Energy gap
- Cu6Sn5: 0 eV
- Cu0.675Ga0.62Ge0.365S2: 2.24 eV
- Cu3AsS3: 1.0 eV
- Ag3CuS2: 1.05 eV
- LaOCuS: 3.1 eV
- Sr2CuO3: 1.5 eV